It takes about 0.77 eV to lift an electron across the band gap of Co2Ge3Te3. Consider cobalt orthogermanate (Co2GeO4), which has a band gap of around 3.16 eV. For U3Sb4Co3, the band gap is zero. What is the band gap of CoGa3? It has none, as it is a metal.